Table 1. Bandgap of some solids
Material	Eg (eV)
CuWO4	2.3
Li2W2O7	4.03
AgIn(WO4)2	3.12
CsIn0.33W1.67O6	3.5
MoWC2	0
Mo0.91W0.09Te2	0.98
Cu2WS4	2.1
WSe2	1.2
LiLaMgWO6	3.7
CsNbWO6	3.5